| Material | Band gap (eV) |
|---|---|
| CsHf0.5W1.5O6 | 3.5 |
| tungsten(VI) oxide (WO3) | 2.7 |